Values from experiment

HoRh2Si2 (I4/mmm) by measurement -> unit cell a = 4.01 Å, c = 9.89 Å
C12H9BrO (Cc, 150 K) by measurement -> unit cell 11.1 Å³ per atom
CsCO2N4 (P-1, 153 K) by measurement -> unit cell 15.0 Å³ per atom
FePd3 (Fm-3m) by measurement -> unit cell a = 3.86 Å
Sr0.935Yb0.05Er0.015F2.065 (Fm-3m, doped, fluorite) by measurement -> unit cell a = 5.75 Å
ErCuZnP2 (P-3m1, 295 K) by measurement -> unit cell a = 3.95 Å, c = 6.46 Å
Ca2Si3PbO9 (P-1) by measurement -> unit cell 13.2 Å³ per atom
InNi3 (P63/mmc) by measurement -> unit cell a = 5.33 Å, c = 4.23 Å
Ga2Pt (Fm-3m, polycrystal) by measurement -> unit cell a = 5.93 Å
La0.85Y0.15H2 (Fm-3m) by measurement -> unit cell a = 5.65 Å
ZrCr2 (P63/mmc) by measurement -> unit cell a = 5.1 Å, c = 8.27 Å, 15.5 Å³ per atom
NdReMoO8 (P21/c) by measurement -> unit cell 16.8 Å³ per atom
CdPdF6 (R-3) by measurement -> unit cell c = 14.39 Å
Sm2.022Si2Mg0.978 (P4/mbm) by measurement -> unit cell a = 7.28 Å, c = 4.28 Å
H13S2N3O8 (C2/c, 293 K) by measurement -> unit cell 8.7 Å³ per atom
Sr2CrFeAsO3 (P4/nmm) by measurement -> unit cell c = 15.68 Å
CeCo9Ge4 (I4/mcm, polycrystal, 295 K) by measurement -> unit cell a = 7.98 Å, c = 11.88 Å
PrAlSi2 (P-3m1, powder) by measurement -> unit cell a = 4.16 Å, c = 11.13 Å
LuBi2IO4 (P4/mmm, powder) by measurement -> unit cell a = 3.87 Å, c = 9.55 Å
NaSmS2 (R-3m, powder) by measurement -> unit cell a = 4.06 Å, c = 19.99 Å
PbTe (Fm-3m) by measurement -> unit cell a = 6.45 Å
H8PdC6N4Cl2 (P-1, 100 K) by measurement -> unit cell 11.5 Å³ per atom
CeFeGe3 (I4mm, 300 K) by measurement -> unit cell a = 4.34 Å
LaBRh3 (Pm-3m) by measurement -> unit cell a = 4.24 Å, 15.3 Å³ per atom
Sr2GaO3CuSe (P4/nmm, powder) by measurement -> unit cell c = 16.09 Å
CdH14C4N2Cl4 (P21/c, 293 K) by measurement -> unit cell 11.8 Å³ per atom
GeH15C3N3O3 (P312, 296 K) by measurement -> unit cell a = 9.23 Å, c = 4.92 Å, 7.3 Å³ per atom
Th2Cu (I4/mcm) by measurement -> unit cell a = 7.32 Å, c = 5.82 Å, 26.0 Å³ per atom
ZnH4C2O6 (C2/c, 293 K) by measurement -> unit cell 9.6 Å³ per atom
LiBiF6 (R-3, powder) by measurement -> unit cell a = 5.18 Å
La0.6Sr1.4MnO4 (I4/mmm, 295 K) by measurement -> unit cell a = 3.86 Å, c = 12.55 Å
Mg(AlC)2 (P-3m1) by measurement -> unit cell a = 3.38 Å, c = 5.81 Å